Mercury dichloride (HgCl₂) is known to have a band gap of approximately 4.4 eV. E_g(RhTeCl) = 0.7 eV. Cs₂BiAgCl₆ exhibits a band gap of 2.77 eV. CsPbBr0.9Cl2.1 is known to have a band gap of 2.72 eV.